Take the band gap of C4H10N2O4 to be approximately 5.1 eV.

The band gap in B4.3C amounts to 2.09 eV.

Titanium silicocarbide (Ti3SiC2) is a metal, with no band gap.

What is the band gap of titanium oxybromide (TiOBr)? It is 1.65 eV.

How wide is the band gap in lanthanum bromide? It's approximately 5.3 eV.

The band gap in CuTe2Br amounts to 1.2 eV.

The accepted value for the band gap of magnesium bromide (MgBr2) is 8.2 eV.

$E_g$(CsPbBr2Cl) = 2.57 eV.

Mo6S6Br2 has no band gap: it is a metal.

With a band gap of 1.71 eV, Cs2Sn2IBr5 is a semiconductor.